The valence and conduction bands of Cs2NaFeCl6 are separated by approximately 2.07 eV.

Li0.2Na0.8AsSe2 has a 1.57 eV gap.

Na3BiO4 is a semiconductor. Its gap is approximately 2.61 eV.

Na8Si46 has a gap of 0 eV. It is a metal.

Ba3NaN is a metal (E_g = 0 eV).

Take the gap of NaGe3P3 to be 2.06 eV.

BiNa has no gap: it is a metal.

For NaNbO3, E_g = 3.4 eV.

The conduction band of NaTaO3 lies approximately 4.0 eV above its valence band.

With a gap of 2.89 eV, NaInS1.5Se0.5 is a semiconductor.